Forbidden gap
- V2Zn3O8: 2.96 eV
- NdVO4 (zircon): 3.72 eV
- NaBi3O4Cl2: 3.04 eV
- Pb3O4: 2.14 eV
- AgBiSeO: 0.95 eV
- Bi7O5F11: 4.05 eV
- LiNb0.94Ta0.06O3: 3.87 eV
- Zn0.07Ga0.93N0.93O0.07: 2.89 eV
- Sb2PbO6: 3.54 eV
- Al23O27N5: 6.2 eV